E_g(Pu2TeO2) = 0.65 eV. What is the gap of ThPt2B2C? It has none, as it is a metal. CaPtAs is metallic, so its gap is 0 eV. EuGePt is a metal (E_g = 0 eV). SmPt3Si has a gap of 0 eV. It is a metal. PtCoO2 is a metal, with no gap. LaPtBN is a metal, with no gap. La3Pt4 is a metallic conductor, and has no gap. LaPt2 is a metal (E_g = 0 eV). LaPt is metallic, so its gap is 0 eV.